Holmium dodecaboride is a metal, with no gap. Holmium (Ho) has a gap of 0 eV. It is a metal. HoNi0.92Sb exhibits a gap of 0.15 eV. HoNiSb has a 0.15 eV gap. Cu3HoS3 has a gap of 1.65 eV. The conduction band of Lu0.5Ho0.5VO4 lies 3.68 eV above its valence band. The gap in HoFe0.5Cr0.5O3 amounts to 1.94 eV. For Ho4O4Se3, the gap is 1.34 eV. Holmium hexaboride (HoB6) is metallic, so its gap is 0 eV. The gap in Hg2GeSe4 amounts to approximately 1.17 eV.